Another example is Ga0.2In0.8P, with a bandgap of 1.54 eV.

It takes 1.68 eV to lift an electron across the bandgap of TlSbP₂Se₆.

ScV0.4P0.6O4 possesses a bandgap of about 3.61 eV.

The conduction band of NaGe₃P₃ lies 2.06 eV above its valence band.

EuFe₂P₂ is a metal, with no bandgap.

SiP exhibits a bandgap of 1.71 eV.

It takes 2.37 eV to lift an electron across the bandgap of Ag1.5Cu1.5PS4.

EuNi₂P₂ has no bandgap: it is a metal.

It takes 2.75 eV to lift an electron across the bandgap of Li₃AlP₂.

The accepted value for the bandgap of Li₆PS₅Cl is about 3.88 eV.